| Material | $E_g$ (eV) |
|---|---|
| Er2Al3Si2 | 0 |
| ErPd2Sn | 0 |
| Er(FeGe)2 | 0 |
| ErPdSb | 0.28 |